LiPd2Ge has no band gap: it is a metal.

Ba3S(GeOS3) is a wide-gap material with a band gap of about 3.63 eV.

The band gap in Cs2MgGe3Se8 amounts to approximately 2.04 eV.

The valence and conduction bands of Ge0.946Sn0.054 are separated by approximately 0.61 eV.